| formula | elastic constant C44 [GPa], measured |
|---|---|
| NiO (Fm-3m, 298 K) | 110 |
| Cu (Fm-3m) | 75 |
| CoAl2O4 (Fd-3m) | 139 |
| ZrN (Fm-3m, 295 K) | 138 |